Laboratory data

[measured] Cu2FeSnS4 (I-42m): Vickers hardness = 2.4 GPa
[measured] Y3Ga5O12 (Ia-3d): Vickers hardness = 14.6 GPa
[measured] TiO2 (I41/amd): Vickers hardness = 6.6 GPa
[measured] CuSbS2 (Pnma, load 0.98 N): Vickers hardness = 2.26 GPa
[measured] TaWB2 (Cmcm, 98.2% dense, load 9.8 N): Vickers hardness = 21.2 GPa
[measured] HfZrWC3 (Fm-3m, 96.7% dense, load 9.8 N): Vickers hardness = 20.7 GPa
[measured] Al2Si(O2F)2 (Pnma, load 0.49 N): Vickers hardness = 12.7 GPa
[measured] VB2 (P6/mmm): Vickers hardness = 20.9 GPa
[measured] Mg2Si (Fm-3m, polycrystal): Vickers hardness = 5 GPa
[measured] RuB2 (Pmmn): Vickers hardness = 15.1 GPa
[measured] YTaO4 (C2/c, polycrystal, load 9.8 N): Vickers hardness = 4.5 GPa
[measured] Ti (P6/mmm, polycrystal, load 4.9 N): Vickers hardness = 2.41 GPa
[measured] NbC (Fm-3m): Vickers hardness = 19.6 GPa
[measured] PbSO4 (Pnma, load 0.98 N): Vickers hardness = 1.26 GPa
[measured] CrN (Fm-3m): Vickers hardness = 16 GPa
[measured] Sn1.03Te (Fm-3m, load 0.98 N): Vickers hardness = 0.643 GPa
[measured] Fe5Zn21 (F-43m): Vickers hardness = 4.95 GPa
[measured] ZrTaB4 (P6/mmm, 97.5% dense, load 1 N): Vickers hardness = 22.08 GPa
[measured] Zn (P63/mmc, polycrystal, load 0.98 N): Vickers hardness = 0.375 GPa
[measured] H4NClO4 (Pnma, (210) face, load 0.981 N): Vickers hardness = 0.127 GPa
[measured] AgBiS2 (P-3m1, load 0.147 N): Vickers hardness = 0.593 GPa
[measured] NbTiZr (Im-3m, load 2.94 N): Vickers hardness = 2.58 GPa
[measured] Pt0.184Rh0.816 (Fm-3m): Vickers hardness = 1.2 GPa
[measured] VC (Fm-3m): Vickers hardness = 29 GPa
[measured] VN (Fm-3m): Vickers hardness = 15.2 GPa
[measured] TaSi2 (P6422): Vickers hardness = 15.6 GPa
[measured] HfZrB4 (P6/mmm, 98% dense, load 1 N): Vickers hardness = 18.4 GPa
[measured] TiBe12 (I4/mmm, polycrystal, 98.3% dense, load 1.96 N): Vickers hardness = 9.81 GPa
[measured] ZrSi2 (Cmcm, polycrystal, 99% dense): Vickers hardness = 10.93 GPa
[measured] FeSbS (P21/c, load 0.98 N): Vickers hardness = 5.61 GPa
[measured] Ir3W (P63/mmc, polycrystal, load 0.245 N): Vickers hardness = 10.7 GPa
[measured] Hg3S2Cl2 (I213, load 0.147 N): Vickers hardness = 0.441 GPa